CePtSi2 is a metal, with no band gap. CaPt3P is a metal, with no band gap. Ba2Pt9B6 is a metallic conductor, and has no band gap. For LaPtSi, the band gap is zero. BaPt2Sb2 has no band gap: it is a metal. LaPt2Si2 is a metal, with no band gap. PtTl2 has no band gap: it is a metal. GePtYb is a metal (E_g = 0 eV). It takes 0.25 eV to lift an electron across the band gap of praseodymium ruthenate (Pr2Ru2O7). Praseodymium(III) oxide possesses a band gap of about 3.8 eV.